Table 9. Bandgap of some solids
Material	$E_g$ (eV)
Tl₄CdI₆	2.8
AgBiI₄	1.72
SrIBr	5.7
Rb₂Au₂I₆	1.11
Cs₃ZnI₅	4.33
Cu₂I₂Se₆	1.95
Co(IO₃)₂	3.7
TeI (α)	1.32
(K₃I)SmB₁₂(GaS₄)₃	2.35
BiI₃	1.7